Table 2. Band gap of some solids
Material	Eg (eV)
lithium aluminum nitride (Li3AlN2)	4.4
Li3CaMnN3	1.19
Li2Pt3B	0
lithium zinc phosphide	2.04
lithium chloride (LiCl)	9.4
Li4CdSn2S7	2.59